| Crystal | Band gap (eV) |
|---|---|
| TlBiS₂ | 0.4 |
| BiOBr0.875I0.125 | 2.0 |